Ca2ZnN2 is characterized by a forbidden gap of 1.6 eV.

For Ca6Sb0.94Bi1.06N2, Eg = 1.1 eV.